Reported measurements

composition & method & elastic constant C44 [GPa] \\
\hline
Tb2Ti2O7 (Fd-3m, at room temperature, by resonant ultrasound spectroscopy, on a single crystal) & experiment & 97 \\
PbTe (Fm-3m, 303.2 K) & experiment & 13 \\
TeO2 (P43212, 0 K) & experiment & 27 \\
LaSn3 (Pm-3m, 295 K) & experiment & 34 \\